The valence and conduction bands of SnS1.88Se0.12 are separated by about 2.01 eV. What is the gap of nickel antimonide sulfide? It has none, as it is a metal. Cu₃PS₃Se is a semiconductor. Its gap is 2.06 eV. The gap of NiC₂(SN)₂ is around 2.5 eV. Germanium disulfide is known to have a gap of about 3.4 eV. The valence and conduction bands of CsCdAuS₂ are separated by 3.06 eV. Cu₂HgGeS₄ has a 1.6 eV gap. Cu3NbS3.4Se0.6 has a wider gap (2.44 eV) than Bi2Te1.5S1.5 (0.2 eV). The conduction band of Pb₃P₂S₈ lies 2.4 eV above its valence band.